Nb2Be17 is a metallic conductor, and has no band gap.

Ba2YNbO6 has a 3.8 eV band gap.

The band gap of GeNb2 is 0 eV, as it is metallic.

How wide is the band gap in FeNbO4? It's 2.05 eV.